Laboratory data

- Re7Zr3 (P63/mmc, hexagonal C14 Laves phase, 300 K): unit cell (experimental) a = 5.266 Å, c = 8.626 Å
- AgHg2NO5 (Pnma): unit cell (experimental) a = 6.201 Å, b = 6.701 Å, c = 12.675 Å, 14.63 Å³ per atom
- Cu37.5Ni17Sn45.5 (P63/mmc): unit cell (experimental) a = 4.206 Å, c = 5.108 Å
- Zn3TeP2Pb3O14 (P321, 293 K): unit cell (experimental) a = 8.383 Å, c = 5.193 Å, 13.74 Å³ per atom
- Tm2Ni1.78In (P4/mbm, 1.6 K): unit cell (experimental) a = 7.285 Å, c = 3.572 Å
- C8H12FeKN8 (C2/c, 193 K): unit cell (experimental) 11.71 Å³ per atom
- Bi2O3 (P-421c): unit cell (experimental) a = 7.73 Å, c = 5.659 Å, 16.91 Å³ per atom
- GdAl3B4O12 (R32): unit cell (experimental) a = 9.301 Å, c = 7.257 Å, 9.06 Å³ per atom
- C8H20ClCrNO3 (C2, 296 K): unit cell (experimental) 9.23 Å³ per atom
- YbVO4 (I41/amd): unit cell (experimental) a = 7.04 Å, c = 6.23 Å, 12.87 Å³ per atom
- NaGeAu (Imm2): unit cell (experimental) a = 4.422 Å, b = 7.238 Å, c = 7.531 Å
- Dy3GaFeSe7 (P63, 293 K): unit cell (experimental) a = 9.996 Å, c = 6.398 Å, 23.07 Å³ per atom